Tb₄GaSbS₉ is a semiconductor. Its band gap is 2.44 eV. The band gap in ZnGa₂Te₄ amounts to about 1.35 eV. Another example is Cu0.11Li0.89GaO2, with a band gap of around 3.0 eV. Take the band gap of SrGa₂S₄ to be approximately 4.4 eV. LaGa₂ has a band gap of 0 eV. It is a metal. Sr₂GaNbO₆ (E_g = 3.8 eV) is a wide-gap material. The accepted value for the band gap of GaP0.8As0.2 is 2.2 eV. Consider AgCd₂GaSe₄, which has a band gap of 1.7 eV. The accepted value for the band gap of CdGa₂O₄ is around 3.5 eV. The band gap of Ir₂Ga₉ is 0 eV, as it is metallic.